Another example is HgCr₂S₄, with a band gap of 1.4 eV. The band gap of RuS1.92 is 1.29 eV. What is the band gap of CuFeS₂? It is 0.53 eV. $E_g$(Cu₂WS₄) = 2.1 eV. The band gap in SnS1.6Se0.4 amounts to 1.9 eV. SrGa₂S₄ ($E_g$ = 4.4 eV) is a wide-gap material. Li₂BaGeS₄ is known to have a band gap of about 3.66 eV. NdSF possesses a band gap of 2.6 eV. Sr₂MnGe₂OS₆ exhibits a band gap of about 3.2 eV. How wide is the band gap in Li₄SnS₄? It's 3.54 eV.